How wide is the forbidden gap in lanthanum dititanate (La2Ti2O7)? It's 3.8 eV. For SrLa2Ti3O10, the forbidden gap is around 3.14 eV.